Measured properties

Measurements on BiSBr0.9Cl0.1 (Pnma) yield a unit cell of a = 8.119 Å, b = 4.058 Å, c = 9.853 Å.